With a band gap of around 0.31 eV, Cu₃SbSe₄ is a narrow-gap material.

MnSb₂S₄ exhibits a band gap of about 1.0 eV.

For yttrium platinum antimonide (YPtSb), the band gap is 0.16 eV.

Tl₃SbS₃ is a semiconductor whose band gap is around 1.8 eV.

What is the band gap of YbOs₄Sb₁₂? It has none, as it is a metal.

For Nb₅Sb₄, the band gap is zero.